What is the bandgap of HfNi2Sn? It has none, as it is a metal. Nb3Sn2 is a metal, with no bandgap. With a bandgap of 4.2 eV, Na2SnO3 is a wide-gap material. The accepted value for the bandgap of CsBa2SnS4Cl is 2.6 eV.